formula	value (measured) [Mn fraction x of Cd sites]
CdGeAs2 (I-42d): Approximate solubility limit of Mn on the Cd site, as x in melt-grown Cd(1-x)Mn(x)GeAs2 (homogeneous up to x = 0.037, with MnAs clusters seen above x = 0.05)	0.04